Experimental results

composition, source, value [1e-4 1/kbar]
"MnV2O4 (Fd-3m, polycrystal): volume compressibility, -d(ln V)/dP", experimental, 5.88